Li₂MgGeO₄ is known to have a forbidden gap of around 5.47 eV. Li₂PtO₃ (E_g = 2.3 eV) is a semiconductor. Take the forbidden gap of Li₂W₂O₇ to be approximately 4.03 eV. The forbidden gap in Li₃SrMnN₃ amounts to around 1.11 eV. What is the forbidden gap of Li₃PO₄? It is about 8.0 eV. Li₂Pd₃B is a metal (E_g = 0 eV). How wide is the forbidden gap in LiCoPO₄? It's 4.6 eV. The accepted value for the forbidden gap of Li₂MnO₃ is approximately 2.17 eV. Consider Cs₂LiYCl₆, which has a forbidden gap of 7.5 eV. For SrLiAl₃N₄, the forbidden gap is 4.7 eV.